Table 3. Band gap of some solids
Material	E_g (eV)
Yb2Ni12P7	0
BiNi	0
SrNi5As3	0
Li0.016Ni0.984O	3.85